Eg(Bi4MoWO12) = 2.59 eV. The gap is 1.9 eV in Zn2Mo3O8, against 1.64 eV in Mo6S3Br6. MoBe12 has a gap of 0 eV. It is a metal. The gap in silver molybdate amounts to approximately 3.38 eV. Tb2Mo3Si4 is a metal (Eg = 0 eV). LaFe0.5Mo0.5O3 is characterized by a gap of 2.03 eV. Sodium molybdate (Na2MoO4) has a 4.57 eV gap. The gap of manganese monoselenide is approximately 2.5 eV. For Cs2MnP2Se6, the gap is about 2.19 eV.